How wide is the band gap in Li3TaO4? It's 4.65 eV.

Ta3Pb is metallic, so its band gap is 0 eV.

BaTa2O6 is a wide-gap material with a band gap of 4.1 eV.

LiNb0.25Ta0.75O3 is characterized by a band gap of 4.18 eV.

Ba3Ta2Se9 has a 1.6 eV band gap.

The conduction band of CsTaN2 lies approximately 2.2 eV above its valence band.

Take the band gap of TaIrGe to be 1.64 eV.

Sr2MnGe2OS6 (Eg = 3.2 eV) is a wide-gap material.

The band gap of SrHfO3 is 6.1 eV.

Sr3B6Rh8 is a metal, with no band gap.